Take the band gap of ZnSiAs2 to be approximately 1.7 eV. It takes 4.42 eV to lift an electron across the band gap of Zn4B6O12Se.